KF is known to have a bandgap of 10.8 eV.

The valence and conduction bands of KSbS2 are separated by 1.67 eV.